Rb₃Sb
Forbidden gap: 1.0 eV

HoNiSb
Forbidden gap: 0.15 eV

Ca₃AlSb₃
Forbidden gap: 0.65 eV

Ba₂Sb₂O₂S₃
Forbidden gap: 2.78 eV

Cs₄CuSb₂Cl₁₂
Forbidden gap: 1.0 eV

RuSbTe
Forbidden gap: 0.5 eV

SbSI
Forbidden gap: 1.84 eV

Cs(SbS₂)₂
Forbidden gap: 2.05 eV

CeSb₂
Forbidden gap: 0 eV

LaSb
Forbidden gap: 0 eV